Table 6. Forbidden gap of some solids
Material	$E_g$ (eV)
EuCu2SiS4	2.36
EuTe	2.0
RbEuAsS3	2.0
LiEuPSe4	2.0
Na8Eu2(Ge2S6)2	2.15
EuPd2Sb2	0
EuZn2Sb2	0.45
K2EuGeSe5	1.84
Eu	0
EuCo2Si2	0